Table 5. Band gap of some solids
Material	$E_g$ (eV)
ScV0.1P0.9O4	4.24
LaPt3P	0